Bandgap
- BaLa2Ti3O10: 3.33 eV
- Rb2Ba(MoO4)2: 4.4 eV
- Ba2DySbO6: 4.52 eV
- BaTi(PO4)2: 3.8 eV